Cobalt(II) titanate has a 2.25 eV band gap.

U3Sb4Co3 is a metallic conductor, and has no band gap.

BaCo2As2 is a metal, with no band gap.

Eg(cobaltous chloride) = 3.35 eV.

For Co3In2S2, the band gap is zero.

Co2FeGa is a metal, with no band gap.

Co(SbO3)2 is a semiconductor with a band gap of about 1.82 eV.

CoNi2S4 is a metal, with no band gap.

Copper cobaltite (CuCo2O4) is a semiconductor. Its band gap is 1.38 eV.

What is the band gap of CeCoGe2? It has none, as it is a metal.